Ti5Ge3 has a band gap of 0 eV. It is a metal. Ti5S has no band gap: it is a metal. TiIrSb is characterized by a band gap of 2.4 eV. For Ti2AlN, the band gap is zero. Rb2TiCu2S4 is a semiconductor. Its band gap is about 2.19 eV. The band gap of Y2Ti2O5S2 is 1.9 eV. Ti0.95Sb0.05O2 is characterized by a band gap of about 3.1 eV. Ti has a band gap of 0 eV. It is a metal. Li2TiTeO6 is a wide-gap material with a band gap of 3.67 eV. La4Ti3O12 exhibits a band gap of about 3.9 eV.